Sc2O3 (Ia-3, with the zero-point motion left in, extrapolated to 0 K, from enthalpies of formation and atomisation) | experimental | cohesive energy 7.03 eV per atom
Li (Im-3m, with the zero-point energy taken out) | experimental | cohesive energy 1.67 eV per atom